Task: give the experimental result for AlSb (F-43m).
Answer: elastic constant C44 40.76 GPa

Task: give the experimental result for SiO2 (P3121, alpha-quartz (trigonal, point group 32), 303.15 K).
Answer: elastic constant C44 58.14 GPa

Q: What elastic constant C44 has been measured for Sn (I41/amd)?
A: 21.9 GPa.

Task: give the experimental result for Bi (R-3m, 4.2 K).
Answer: elastic constant C44 13.5 GPa

Task: give the experimental result for LaSn3 (Pm-3m, 295 K).
Answer: elastic constant C44 33.5 GPa

Q: What elastic constant C44 has been measured for Al2O3 (R-3c, 300 K)?
A: 147.4 GPa.

Task: give the experimental result for Fe79.6Ga20.4 (Im-3m).
Answer: elastic constant C44 120 GPa

Q: What elastic constant C44 has been measured for Ce (Fm-3m, 295 K)?
A: 19.4 GPa.

Task: give the experimental result for KNbO3 (Amm2).
Answer: elastic constant C44 25 GPa

Task: give the experimental result for Fe2Ni (Fm-3m).
Answer: elastic constant C44 105.9 GPa

Task: give the experimental result for BP (F-43m, film).
Answer: elastic constant C44 160 GPa

Q: What elastic constant C44 has been measured for LiIO3 (P63, at room temperature, by ultrasonic pulse-echo overlap, on a single crystal)?
A: 17.8 GPa.